Laboratory data

Measurements on Ba6Yb2Ti4O17 (P63/mmc, powder, 12-layer hexagonal perovskite, 300 K) yield a unit cell of a = 5.91 Å. By experiment, one obtains for C5H4NO2 (P21, 120 K) a unit cell of 9.71 Å³ per atom. Measurements on TaB (Cmcm) yield a unit cell of a = 3.276 Å, b = 8.669 Å, c = 3.157 Å, 11.21 Å³ per atom. Measurements on TbMnO3 (Pnma, orthorhombic distorted perovskite, Pbnm setting, 300 K) yield a unit cell of a = 5.302 Å, b = 5.856 Å, c = 7.401 Å. By experiment, one obtains for H9C6INClO (P21/c, 200 K) a unit cell of 11.73 Å³ per atom. By experiment, one obtains for Ba2B2AsH3F18 (P63/mmc, 200 K) a unit cell of a = 6.871 Å, c = 17.327 Å. Measurements on Li2NiO2 (Immm) yield a unit cell of a = 2.779 Å, b = 3.743 Å, c = 9.026 Å, 9.39 Å³ per atom. Measurements on Cs2MoCl6 (Fm-3m, powder) yield a unit cell of a = 10.27 Å. By experiment, one obtains for Sc2FeIr5B2 (P4/mbm) a unit cell of c = 3.028 Å. Measurements on CsPuCl4O4 (P21212, 173 K) yield a unit cell of a = 7.091 Å, b = 11.233 Å, c = 6.785 Å, 27.02 Å³ per atom. Measurements on U2Ni21B6 (Fm-3m) yield a unit cell of a = 10.67 Å. By experiment, one obtains for GdCu3(OH)6Cl3 (P-3m1, powder, trigonal kagome layered, 300 K) a unit cell of a = 6.802 Å, c = 5.624 Å.